For NbN, the bandgap is zero. What is the bandgap of Nb₂Ru₃? It has none, as it is a metal. What is the bandgap of AgNbO₃? It is about 2.8 eV. HfNb has a bandgap of 0 eV. It is a metal. The accepted value for the bandgap of SbNbO₄ is 3.1 eV. The conduction band of NaOsO₃ lies around 0.1 eV above its valence band. Consider NaAl₁₁O₁₇, which has a bandgap of about 6.0 eV. How wide is the bandgap in Cs₂NaFeCl₆? It's 2.07 eV. The accepted value for the bandgap of NaIn₅S₈ is 2.4 eV. For NaSbS₂, $E_g$ = 1.73 eV.